What is the band gap of NGO (NdGaO₃)? It is approximately 3.8 eV.

Ca0.98Mg0.02TiO3 has a wider band gap (3.44 eV) than BaNbO₂N (1.7 eV).

With a band gap of 3.8 eV, diterbium trioxide (Tb₂O₃) is a wide-gap material.

Ba₃(VO₄)₂ is a wide-gap material with a band gap of around 3.8 eV.

What is the band gap of Ba₂ScTaO₆? It is approximately 4.66 eV.

Going from BaZr0.96Fe0.04O3 to Rb₂Cd(SeO₃)₂, the band gap rises from 3.4 eV to 4.75 eV.

Take the band gap of Nd₃WO₆Cl₃ to be 3.66 eV.

The conduction band of BaZr0.999Bi0.001O3 lies about 4.9 eV above its valence band.